| Crystal | Gap (eV) |
|---|---|
| SnC2(SN)2 | 3.37 |
| CoSn | 0 |
| SnS1.4Se0.6 | 1.65 |
| ScPd2Sn | 0 |
| Na2ZnSnS4 | 3.1 |
| Sn3Th | 0 |
| Pb0.83Sn0.17Se | 0.11 |
| TlGaSnSe4 | 1.95 |
| CdTl2SnSe4 | 1.39 |
| KSnAs | 0.65 |